formula	unit cell (experimental)
Zn2GaCuS4 (I-42m, 299 K)	a = 5.363 Å, c = 10.587 Å, 19.03 Å³ per atom
Eu0.969Ba0.031O (Fm-3m, rock salt)	a = 5.156 Å
N2H12CuC4O6 (C2/c)	8.51 Å³ per atom
AlAgTe2 (I-42d)	a = 6.296 Å, c = 11.83 Å, 29.31 Å³ per atom
GeTe0.75Se0.25 (R3m)	a = 4.129 Å, c = 10.643 Å
Ti2.568Al1.392Ni0.04 (P63/mmc)	a = 5.775 Å, c = 4.656 Å
Cr2WO6 (P42/mnm, powder, 295 K)	a = 4.579 Å
H5C6NO3 (P21/c, 90 K)	9.30 Å³ per atom